Some typical values of the band gap are 2.41 eV for CuGa0.95In0.05S2, 0 eV for MgCu2, 2.0 eV for CuLa3GeSe7, 1.45 eV for Cu2CdGeS0.8Se3.2, 1.95 eV for Cu2BaSnS4, 0 eV for EuCu5, 1.8 eV for cesium tribromocuprate(II), 1.45 eV for RbCu2VS4, 1.3 eV for CuNbN2 and 1.03 eV for Ba3Fe2O5Cu2S2.